Band gap
- lithium iodate: 4.37 eV
- HoFe0.5Cr0.5O3: 1.94 eV
- scandium orthovanadate: 3.49 eV
- Ti0.95Zr0.05O2: 2.81 eV